CZSiS (Cu₂ZnSiS₄) is a wide-gap material whose band gap is about 3.04 eV.

Take the band gap of La5Cu6.33O4S7 to be 2.0 eV.

Cu₃YTe₃ is characterized by a band gap of 0.72 eV.

The valence and conduction bands of Cu₆Si₆O₂₄H₁₂ are separated by 3.8 eV.

How wide is the band gap in Ti0.99Cu0.01O2? It's about 3.08 eV.

Eg(cesium tribromocuprate(II)) = 1.8 eV.

CuIr₂S₄ and EuCu₂SiS₄ have band gaps of 0.15 and 2.36 eV, respectively.

The band gap is 3.74 eV in Cs₅Cu₃Cl₆I₂, against 1.5 eV in NaHfCuS₃.